SrB4O7 has a wider band gap (10.33 eV) than C14H14N2O2 (2.5 eV). TaAgSe2O7 is known to have a band gap of around 3.55 eV. For Bi2OS2, the band gap is approximately 0.99 eV.